Measured properties

EuGe3Pt (I4mm, at 2 K, from the magnetic susceptibility, on a single crystal) by measurement -> direction of the moments in the basal plane
BaNd2ZnS5 (I4/mcm, by neutron scattering) by measurement -> direction of the moments along [110] and [1-10]
LiNiPO4 (Pnma, with a slight tilt towards the 10.0 Å axis, at 5 K, by neutron diffraction, on a single crystal) by measurement -> direction of the moments along the 4.7 Å axis
Pu2O3 (P-3m1, below 19 K, by neutron diffraction, on a polycrystal) by measurement -> direction of the moments along c
Sr2NiWO6 (I4/m, at 1.5 K, by neutron diffraction, on a powder) by measurement -> direction of the moments about 29° from c, roughly towards [110]
Sc(MnSn)6 (P6/mmm, at 2 K, by neutron diffraction) by measurement -> direction of the moments in the basal plane
PrAlGe (I41md, by magnetisation measurements, on a single crystal) by measurement -> direction of the moments along c
MnS (Fm-3m, by neutron diffraction) by measurement -> direction of the moments in the ferromagnetic (111) planes
Nd2Zr2O7 (Fd-3m, in an all-in-all-out pattern, at 0.15 K, by neutron diffraction, on a powder) by measurement -> direction of the moments along the local ⟨111⟩ axes
RbMoOPO4Cl (P4/nmm, by neutron diffraction, on a powder) by measurement -> direction of the moments in the basal plane
PrFe2Ge2 (I4/mmm, of the Pr moments, at a low temperature, by magnetisation measurements, on a single crystal, for Pr) by measurement -> direction of the moments along c
NdRhIn5 (P4/mmm, of the Nd moments, at 1.6 K, by neutron diffraction, on a single crystal, for Nd) by measurement -> direction of the moments along c
Nd2O3 (P-3m1, at 0.28 K, by neutron diffraction, on a polycrystal) by measurement -> direction of the moments in the basal plane, along b
FeF3 (R-3c) by measurement -> direction of the moments in the basal plane
EuMnAsF (P4/nmm, of the Mn moments, at 1.5 K, by neutron diffraction, on a powder, for Mn) by measurement -> direction of the moments along c
GdB4 (P4/mbm, in a noncollinear array, at 2.2 K, by spherical neutron polarimetry, on a single crystal) by measurement -> direction of the moments along [110] and equivalent directions